Na₃Sb
Band gap: 1.1 eV

Ga0.832In0.168As0.134Sb0.866
Band gap: 0.56 eV